The forbidden gap of dimagnesium silicate is around 8.7 eV.

Ba2MgMoO6 is a semiconductor. Its forbidden gap is 2.7 eV.